Values from experiment

| formula | ordered moment [μB], measured |
|---|---|
| CoCl2 (R-3m, by neutron diffraction, for Co) | 3 |
| ErMg2 (P63/mmc, powder, for Er, 3.7 K) | 7.6 |